KTa0.67Nb0.33O3 (Pm-3m, at 1539 nm) | measured | refractive index 2.1842
CdSe (P63mc, at 1000 nm, in the basal plane) | measured | refractive index 2.5502
KH2PO4 (I-42d, powder, at 589 nm, along c) | measured | refractive index 1.468
NaAlH2CO5 (Imma, at 589 nm, middle principal value) | measured | refractive index 1.542